BaRu₄Sb₁₂ has an energy gap of 0 eV. It is a metal.

BaCu₁₃ is a metal (E_g = 0 eV).

Another example is BaSe, with an energy gap of approximately 3.7 eV.

It takes 1.95 eV to lift an electron across the energy gap of BaSrTa₂(NO₂)₂.

With an energy gap of around 1.46 eV, BaCd₂P₂ is a semiconductor.

Ba₂ZnTeO₆ has a 3.52 eV energy gap.